AuPb₃ is a metallic conductor, and has no bandgap. Lead sulfide's bandgap is 0.41 eV. With a bandgap of about 2.6 eV, V₂PbO₆ is a semiconductor. The bandgap of CuLaPbS₃ is 1.5 eV.